For Cs₂ZnGe₃Te₈, Eg = 1.07 eV. Rb₂Ag₂GeSe₄'s gap is approximately 1.83 eV. GeO₂ (rutile) is known to have a gap of 4.68 eV. The gap in Sr₂CoGe₂S₆O amounts to 2.77 eV. FeGe has no gap: it is a metal. Tl₂Ge₂S₅'s gap is about 2.6 eV.